Forbidden gap
- BiZn₂VO₆: 2.4 eV
- vanadium(IV) oxide: 0.65 eV
- sodium tetrathiovanadate (Na₃VS₄): 2.1 eV
- Pb₂V₃Se₅O₁₈: 3.14 eV
- V0.3333TiS2: 0 eV
- ScV0.4P0.6O4: 3.61 eV
- Ti0.9532V0.0468O2: 3.12 eV
- vanadium aluminum carbide (V₂AlC): 0 eV
- Zn₃V₂TeO₁₀: 2.96 eV
- Cs₂NaVCl₆: 2.64 eV